VAl3
Band gap: 0 eV

NaAlSi
Band gap: 0 eV

Al4SiO8
Band gap: 7.7 eV

UAu2Al
Band gap: 0 eV

Ta3Al
Band gap: 0 eV

CuAlBr3Cl
Band gap: 4.39 eV

MnAl6
Band gap: 0 eV

Al2Mg3
Band gap: 0 eV

Ti4AlN3
Band gap: 0 eV

LuAl3
Band gap: 0 eV